Gap
- Cu0.68Ga0.64Ge0.35S2: 2.3 eV
- KCuCe₂S₆: 1.8 eV
- LiCu₃TiTe₄: 1.34 eV
- CuHgSCl: 1.52 eV